Values from experiment

Ag (Fm-3m): Heat of solution of Cu in solid fcc Ag in the dilute limit, per Cu atom, relative to pure Ag and pure Cu metals (positive means endothermic) | experimental | value 0.25 eV per Cu atom